Reported measurements

formula & method & unit cell \\
\hline
Li2Si2O5 (Ccc2) & experiment & a = 5.8 Å, b = 14.66 Å, c = 4.806 Å \\
TmCrO3 (Pnma, powder) & experiment & a = 5.508 Å, b = 7.505 Å, c = 5.211 Å \\
Cd3H14S3N2O16 (Cmc21, 296 K) & experiment & a = 18.906 Å, b = 7.948 Å, c = 9.981 Å, 9.87 Å³ per atom \\
HgH9C4SBr2 (C2/c, 293 K) & experiment & 13.53 Å³ per atom \\
Sm26Ru8In9 (P4/mbm, polycrystal) & experiment & a = 12.038 Å \\
Sc7CoI12 (R-3) & experiment & a = 14.8 Å, c = 10.202 Å \\
Ba3NiRu2O9 (P63/mmc, 6-layer polytype, powder, 5 K) & experiment & a = 5.726 Å, c = 14.06 Å \\
Zr5.95Cr0.85Te2.20 (P-62m) & experiment & a = 7.749 Å, c = 3.677 Å \\
Ba5B3O9F (Pnma, 293 K) & experiment & a = 7.608 Å, b = 14.83 Å, c = 10.287 Å, 16.12 Å³ per atom \\
C4H6N6O3 (C2/c, 100 K) & experiment & a = 12.844 Å, b = 8.919 Å, c = 6.988 Å \\
SrSe (Fm-3m) & experiment & a = 6.23 Å, 30.23 Å³ per atom \\
Sm3S4 (I-43d, polycrystal, 295 K) & experiment & a = 8.543 Å \\
Zn5Te3Se2 (F-43m, 200 nm) & experiment & a = 5.97 Å \\
Cs2SnSe3 (C2/m) & experiment & 41.20 Å³ per atom \\
SrZnPF (P4/nmm) & experiment & a = 4.032 Å, c = 9.011 Å, 18.31 Å³ per atom \\
YMnO3 (Pnma, orthorhombic perovskite, paraelectric, Pbnm setting, 50 K) & experiment & a = 5.245 Å, b = 5.829 Å, c = 7.331 Å \\
TiNiO3 (R3c, film) & experiment & a = 5.021 Å, c = 13.84 Å \\
Ti0.971Zr0.029C (Fm-3m, rock salt) & experiment & a = 4.333 Å \\
Ca6Si6O19 (P-1) & experiment & 14.18 Å³ per atom \\
Rb2SiF6 (Fm-3m, powder, 293 K) & experiment & a = 8.446 Å \\
Ca0.66Y0.34F2.34 (Fm-3m, 293 K) & experiment & a = 5.531 Å \\
TmCu2Ge2 (I4/mmm) & experiment & a = 3.992 Å, c = 10.329 Å, 16.46 Å³ per atom \\
SrPt4P6 (C2/c) & experiment & a = 8.252 Å \\
Sc2Pt (Pnma) & experiment & a = 6.592 Å, b = 4.491 Å, c = 8.206 Å, 20.24 Å³ per atom \\
Co0.95Sn0.05 (Fm-3m) & experiment & a = 3.578 Å \\
Sb (Cmce, film, 2.1 nm) & experiment & a = 4.3 Å, c = 4.7 Å \\
GeS2 (Fdd2) & experiment & a = 11.66 Å, b = 22.34 Å, c = 6.86 Å, 24.82 Å³ per atom \\
C12H10Br2N4Pb (P-1, 100 K) & experiment & 13.54 Å³ per atom \\
ZrCu5 (F-43m) & experiment & a = 6.87 Å \\
K2PdF6 (P-3m1) & experiment & a = 5.717 Å, c = 4.667 Å, 14.68 Å³ per atom \\
KSrVO4 (P212121) & experiment & a = 5.865 Å, b = 7.491 Å, c = 10.021 Å, 15.72 Å³ per atom \\
KTcO4 (I41/a) & experiment & a = 5.63 Å, c = 12.867 Å, 16.99 Å³ per atom \\